Band gap
- CuBi(WO4)2: 1.8 eV
- ScV0.5P0.5O4: 3.46 eV
- Sr0.97La0.03TiO3: 3.12 eV
- BaPd(IO3)4: 1.97 eV
- BaZr0.999Bi0.001O3: 4.9 eV
- holmium sesquioxide: 5.3 eV
- CuTaO3: 2.23 eV
- AgCNO: 4.0 eV
- lanthanum dititanate (La2Ti2O7): 3.8 eV
- Bi2O3 (α): 2.85 eV